[measured] GePtSe (Pca21): unit cell = a = 6.015 Å, b = 6.072 Å, c = 5.992 Å
[measured] UAu0.8Sb2 (P4/nmm, 295 K): unit cell = a = 4.363 Å, c = 9.786 Å
[measured] Ti1.02Cr1.86Mo0.12 (Fd-3m): unit cell = a = 6.951 Å
[measured] Sr3NbFe3Si2O14 (P321, powder, 295 K): unit cell = a = 8.256 Å, c = 5.131 Å
[measured] CaWO4 (I41/a): unit cell = c = 11.372 Å
[measured] Tb5Rh2In4 (Pbam, polycrystal, 295 K): unit cell = c = 3.633 Å
[measured] SnSe (Pnma, powder, orthorhombic Pnma, Pnma setting): unit cell = a = 11.48 Å
[measured] K3InI6O18 (Fdd2, 293 K): unit cell = a = 8.298 Å, b = 39.596 Å, c = 11.258 Å, 16.51 Å³ per atom